Neodymium gallium oxide (NdGaO3) is a wide-gap material whose forbidden gap is about 3.8 eV. La4Re6O19 is metallic, so its forbidden gap is 0 eV.